Q: What unit cell has been measured for ErSeClO3 (Pnma)?
A: b = 6.922 Å.

Task: give the experimental result for Li2Fe(SO4)2 (P21/c, powder).
Answer: unit cell a = 4.989 Å, b = 8.206 Å, c = 8.829 Å

Q: What unit cell has been measured for Cu0.635Ga0.61Ge0.38S2 (I-42d)?
A: a = 5.318 Å, c = 10.159 Å.

Task: give the experimental result for Ca2VP3H4O13 (C2/c, 296 K).
Answer: unit cell 10.66 Å³ per atom

Task: give the experimental result for CsPbBr3 (Pnma, powder).
Answer: unit cell a = 8.261 Å

Q: What unit cell has been measured for VO2 (P21/c, powder, monoclinic M (insulating))?
A: a = 5.753 Å, b = 4.526 Å, c = 5.383 Å.

Q: What unit cell has been measured for C8H7N3O3 (Cc, 120 K)?
A: 10.13 Å³ per atom.

Q: What unit cell has been measured for C7H5NO4 (P-1, 298 K)?
A: 10.42 Å³ per atom.

Q: What unit cell has been measured for Rb6In2Co2Si9O26 (Aea2, 298 K)?
A: a = 20.779 Å, b = 12.094 Å, c = 10.776 Å, 15.05 Å³ per atom.

Task: give the experimental result for BiSBr0.1Cl0.9 (Pnma).
Answer: unit cell a = 7.819 Å, b = 4.002 Å, c = 9.934 Å

Task: give the experimental result for YbRhPb (P-62m).
Answer: unit cell c = 3.662 Å

Task: give the experimental result for K2CN2 (C2/m).
Answer: unit cell a = 5.762 Å, b = 5.669 Å, c = 5.756 Å

Task: give the experimental result for CoH16C6N6O12 (Pnnm, 293 K).
Answer: unit cell a = 6.434 Å, b = 17.72 Å, c = 6.537 Å, 9.09 Å³ per atom

Q: What unit cell has been measured for Ba2SnO4 (I4/mmm, powder)?
A: a = 4.146 Å, c = 13.29 Å.

Q: What unit cell has been measured for MnGaNi2 (Fm-3m, polycrystal, 295 K)?
A: a = 5.824 Å.

Task: give the experimental result for LaAl2 (Fd-3m).
Answer: unit cell a = 8.153 Å

Task: give the experimental result for La2NiO4 (P42/ncm).
Answer: unit cell a = 5.5 Å, c = 12.505 Å, 13.51 Å³ per atom

Task: give the experimental result for Ba4Bi3 (I-43d).
Answer: unit cell a = 10.55 Å, 41.94 Å³ per atom

Task: give the experimental result for BPb2O3F (P63/m, 296 K).
Answer: unit cell a = 7.246 Å, c = 14.552 Å, 15.75 Å³ per atom

Task: give the experimental result for MgH12Cl2O6 (C2/m).
Answer: unit cell 10.11 Å³ per atom

Q: What unit cell has been measured for SrCu2O2 (I41/amd)?
A: a = 5.48 Å, c = 9.82 Å.

Q: What unit cell has been measured for Ta5Si3 (P63/mcm)?
A: c = 5.225 Å.

Task: give the experimental result for SrS (Fm-3m).
Answer: unit cell a = 6.01 Å, 27.14 Å³ per atom

Task: give the experimental result for K4PbO3 (Pbca).
Answer: unit cell a = 6.543 Å, b = 11.405 Å, c = 18.709 Å, 21.81 Å³ per atom